Measured properties

- ScIr (Pm-3m): unit cell (experimental) a = 3.206 Å, 16.48 Å³ per atom
- UB2 (P6/mmm): unit cell (experimental) a = 3.13 Å, c = 3.989 Å, 11.28 Å³ per atom
- Ba3La2B4O12 (Pnma): unit cell (experimental) a = 7.731 Å, b = 17.043 Å, c = 9.019 Å, 14.15 Å³ per atom
- Fe3O4 (Fd-3m, powder): unit cell (experimental) a = 8.399 Å
- CaCu3Ti4O12 (Im-3, ceramic, cubic double perovskite): unit cell (experimental) a = 7.394 Å
- Na2Cu3O(SO4)3 (C2/c, powder, monoclinic, 2 K): unit cell (experimental) a = 17.214 Å, b = 9.373 Å, c = 14.37 Å
- GdInCu2Ni2 (F-43m, 295 K): unit cell (experimental) a = 7.187 Å
- C11H4ClCuF5N (P-1, 100 K): unit cell (experimental) 12.30 Å³ per atom
- Ba2RuO4 (I4/mmm, powder): unit cell (experimental) a = 3.99 Å, c = 13.43 Å
- MgGa2Co (P21/c): unit cell (experimental) a = 5.151 Å, b = 7.257 Å, c = 8.026 Å
- MgCO3 (R-3c, calcite type, hexagonal setting, 300 K): unit cell (experimental) a = 4.634 Å, c = 15.018 Å
- UCl2O2 (Pnma): unit cell (experimental) a = 5.725 Å, b = 8.409 Å, c = 8.72 Å, 20.99 Å³ per atom
- FePt (Fm-3m): unit cell (experimental) a = 3.807 Å
- Fe0.55Cr0.45Sb2 (Pnnm): unit cell (experimental) a = 5.938 Å, c = 3.215 Å
- C2H12ON14 (P2/c, 193 K): unit cell (experimental) 9.09 Å³ per atom
- Na2UO4 (Pbam, 295 K): unit cell (experimental) a = 9.762 Å, b = 5.729 Å, c = 3.496 Å
- Cr (Pm-3n, film): unit cell (experimental) a = 4.6 Å
- ZrCuSiP (P4/nmm, powder): unit cell (experimental) a = 3.566 Å, c = 9.421 Å
- TeCl4 (C2/c, 173 K): unit cell (experimental) 29.59 Å³ per atom
- C6H8N2O2S (P21/c, 150 K): unit cell (experimental) a = 7.82 Å, b = 12.99 Å, c = 7.62 Å
- Ca0.98Cu0.02TiO3 (Pnma, 295 K): unit cell (experimental) c = 5.386 Å
- Ba4LaRu3O12 (C2/m, powder): unit cell (experimental) a = 10.263 Å, b = 5.936 Å, c = 29.852 Å
- Pb0.54Sn0.4Mg0.06Te (Fm-3m): unit cell (experimental) a = 6.403 Å
- Y2Au (Pnma, 293 K): unit cell (experimental) a = 7.115 Å, b = 4.933 Å, c = 8.908 Å, 26.05 Å³ per atom
- Cs3VS4 (Pnma, 153 K): unit cell (experimental) a = 9.71 Å, b = 11.363 Å, c = 9.682 Å, 33.38 Å³ per atom
- H10C5Cl2O2 (Cc, 140 K): unit cell (experimental) 10.11 Å³ per atom
- GaAs0.9807N0.0193 (F-43m, film): unit cell (experimental) a = 5.63 Å
- SrCuSb (P63/mmc): unit cell (experimental) a = 4.52 Å, c = 8.81 Å
- AgGa(HAsO4)2 (C2/c, KSc(HAsO4)2 type, monoclinic, C2/c setting, 293 K): unit cell (experimental) a = 7.826 Å, b = 10.216 Å, c = 8.694 Å
- CeCrB4 (Pbam): unit cell (experimental) a = 5.942 Å, b = 11.58 Å, c = 3.496 Å
- Co3S4 (Fd-3m, powder): unit cell (experimental) a = 9.405 Å
- SbTe2F6 (P-1): unit cell (experimental) 19.62 Å³ per atom